{"formula": "SiC (F-43m, 6-layer polytype, in the basal plane, 300 K): Linear thermal expansion coefficient in the basal plane at 300 K of SiC with hexagonal 6H (P63mc) instead of zinc-blende stacking (the hexagonal phase's own value, not a difference)", "source": "lab-measured", "value [1e-6 1/K]": 2.253}
{"formula": "GaAs (F-43m, film): Linear thermal expansion coefficient of AlxGa1-xAs at full replacement of Ga by Al (x = 1, AlAs), derived from epitaxial layers on GaAs with the GaAs coefficient taken as 5.73e-6 1/K, so Al lowers the expansion (temperature range not stated in the abstract)", "source": "lab-measured", "value [1e-6 1/K]": 4.1}
{"formula": "CsCl (Pm-3m, 773 to 813 K): Mean linear thermal expansion coefficient of CsCl after it changes to the rocksalt (NaCl-type) structure, between 500 and 540 degC. It is lower than the 55.5e-6 /K measured in the same work for the CsCl-type phase between 25 and 300 degC", "source": "lab-measured", "value [1e-6 1/K]": 42.5}
{"formula": "SiO2 (P41212, along a, 293 K): Linear thermal expansion coefficient along a at 20 °C of SiO2 in the α-quartz structure (P3221) instead of cristobalite (P41212). This is quartz's own coefficient, not a difference; positive = expands on heating", "source": "lab-measured", "value [1e-6 1/K]": 13.55}
{"formula": "Sn (I41/amd, powder): Linear thermal expansion coefficient of tin in the diamond structure (gray α-Sn) instead of β-tin, nearly constant between -130 °C and room temperature; the value of the diamond phase itself, not a difference", "source": "lab-measured", "value [1e-6 1/K]": 4.7}
{"formula": "LaNbO4 (I41/a, polycrystal, 90% dense): Mean linear thermal expansion coefficient of the tetragonal phase with 10% of Nb replaced by As, above its transition at 340 degC (measured up to 1000 degC)", "source": "lab-measured", "value [1e-6 1/K]": 8.6}
{"formula": "SiC (F-43m, 6-layer polytype, 300 K): Volume thermal expansion coefficient at 300 K of SiC with hexagonal 6H (P63mc) instead of zinc-blende stacking (the hexagonal phase's own value, not a difference)", "source": "lab-measured", "value [1e-6 1/K]": 6.761}
{"formula": "Ti (P63/mmc, polycrystal, 300 K): Volumetric thermal expansion coefficient of omega-Ti (P6/mmm) at 300 K and ambient pressure; hcp alpha-Ti measured in the same way has 24.67e-6 1/K, so the change from hcp to omega leaves it almost the same", "source": "lab-measured", "value [1e-6 1/K]": 25.09}
{"formula": "TiSi2 (Fddd, film): Linear thermal expansion coefficient of TiSi2 in the metastable C49 (Cmcm) structure instead of the stable C54 (Fddd) one, averaged over random crystal orientations in polycrystalline films. This is the C49 phase's own value, not a difference from C54; positive means expansion on heating", "source": "lab-measured", "value [1e-6 1/K]": 10.9}
{"formula": "MgO (Fm-3m): Volume thermal expansion coefficient of rock-salt MgO compressed to 196 GPa (the value itself, not a change), as the mean from 300 K to 3663 K. It comes from the measured shock density and temperature, set against a 300 K isotherm extrapolated from ultrasonic data. The uncertainty is 3.0e-6 1/K", "source": "lab-measured", "value [1e-6 1/K]": 10.8}
{"formula": "LaNbO4 (I41/a, polycrystal, 98% dense): Mean linear thermal expansion coefficient of the tetragonal phase with 15% of Nb replaced by As, above its transition at 236 degC (measured up to 1000 degC)", "source": "lab-measured", "value [1e-6 1/K]": 8.6}